Laboratory data

composition & method & magnetic order \\
\hline
Sr2F2Fe2OS2 (I4/mmm, two-k, with (1/2, 0, 1/2) and (0, 1/2, 1/2), at 12 to 20 K, by neutron diffraction, on a powder) & experiment & antiferromagnetic \\
CeRhIn (P-62m, at a low temperature, by magnetic susceptibility) & experiment & none \\
BaMnSbF (P4/nmm, powder, tetragonal ZrCuSiAs-type, 4 K) & experiment & antiferromagnetic \\
K2MnS2 (Ibam, orthorhombic K2MnS2 type, 4 K) & experiment & antiferromagnetic \\
UGeSe (I4/mmm, down to 4.2 K, by magnetic measurements) & experiment & antiferromagnetic \\
BaCrO3 (P63/mmc, at low temperature) & experiment & ferrimagnetic \\
LiLa2RuO6 (P21/c, with ferromagnetic layers stacked antiferromagnetically, by neutron diffraction, on a powder, at low temperature) & experiment & antiferromagnetic \\
FeS2 (Pa-3) & experiment & none \\
VO(PO3)2 (C2/c, powder, alpha, monoclinic C2/c) & experiment & antiferromagnetic \\
Os2Si2U (I4/mmm, a Pauli paramagnet) & experiment & none \\
FeCr2S4 (Fd-3m, powder, cubic spinel) & experiment & ferrimagnetic \\
Cr0.48Mn0.48Fe0.48Co0.48Ni0.48Ga0.6O4 (Fd-3m, cubic spinel, 4 K) & experiment & ferrimagnetic \\
DyRh2Si2 (I4/mmm, of the Dy moments, in a type I pattern, by neutron diffraction, on a powder, at low temperature, for Dy) & experiment & antiferromagnetic \\
Cr2Se3 (R-3, powder, rhombohedral NiAs-derived) & experiment & antiferromagnetic \\
Fe3Sn (P63/mmc, at 2 K, by magnetometry, on a single crystal) & experiment & ferromagnetic \\
Cu2Cl2O (Fddd, in an incommensurate spiral, by neutron diffraction, at low temperature) & experiment & antiferromagnetic \\